Reported measurements

SmGe2Ru2 (I4/mmm) was studied experimentally, and its unit cell equals a = 4.238 Å, c = 9.953 Å, 17.88 Å³ per atom. PuSi2 (I41/amd) was studied experimentally, and its unit cell equals a = 3.967 Å, c = 13.72 Å, 17.99 Å³ per atom. PrRuPO (P4/nmm, powder) was studied experimentally, and its unit cell equals a = 4.018 Å, c = 8.174 Å. As measured, NbAgO3 (Pbcm, 292 K) is found to have a unit cell of a = 5.546 Å, b = 5.603 Å, c = 15.636 Å, 12.15 Å³ per atom. As measured, NaCuAsO4 (P21/c, 293 K) is found to have a unit cell of 12.06 Å³ per atom. As measured, Li4TeO5 (P-1) is found to have a unit cell of a = 5.098 Å, b = 5.175 Å, c = 7.749 Å. As measured, EuB2O4 (Pbcn) is found to have a unit cell of a = 12.063 Å, b = 4.343 Å, c = 6.593 Å, 12.34 Å³ per atom. MgB2 (P6/mmm) was studied experimentally, and its unit cell equals a = 3.085 Å, c = 3.519 Å. H3CN2O (C2/c, 295 K) was studied experimentally, and its unit cell equals 8.61 Å³ per atom. As measured, BaPo (Fm-3m) is found to have a unit cell of a = 7.119 Å. Li2ZrF6 (P-31m) was studied experimentally, and its unit cell equals a = 4.973 Å, c = 4.658 Å, 11.09 Å³ per atom. As measured, Rb4Zr3Se14 (C2/c, 153 K) is found to have a unit cell of a = 22.605 Å, b = 8.552 Å, c = 13.88 Å. CsCrF5 (Pnma, 200 K) was studied experimentally, and its unit cell equals a = 10.7 Å, b = 5.611 Å, c = 7.936 Å. CaMn4Si5O15 (P-1) was studied experimentally, and its unit cell equals 11.68 Å³ per atom. TbAs (Fm-3m) was studied experimentally, and its unit cell equals a = 5.827 Å, 24.73 Å³ per atom. As measured, BaCdS2 (Pnma) is found to have a unit cell of a = 7.278 Å, b = 4.167 Å, c = 13.919 Å, 26.38 Å³ per atom. As measured, LaTiO3 (Pnma) is found to have a unit cell of a = 5.616 Å, b = 7.915 Å, c = 5.634 Å, 12.52 Å³ per atom. As measured, Li2PrO3 (Cmmm) is found to have a unit cell of a = 4.453 Å, b = 9.574 Å, c = 3.494 Å, 12.41 Å³ per atom. As measured, KNiF3 (Pm-3m) is found to have a unit cell of a = 4.01 Å. Na2Po (Fm-3m) was studied experimentally, and its unit cell equals a = 7.473 Å. AgRuF6 (P-4c2, powder) was studied experimentally, and its unit cell equals a = 4.85 Å, c = 9.54 Å. IrPd (Fm-3m) was studied experimentally, and its unit cell equals a = 3.858 Å. LaAg0.8Au0.2Sb2 (P4/nmm, tetragonal ZrCuSi2-type) was studied experimentally, and its unit cell equals a = 4.399 Å, c = 10.767 Å. C9H9N2O2 (P-1, 120 K) was studied experimentally, and its unit cell equals 9.46 Å³ per atom.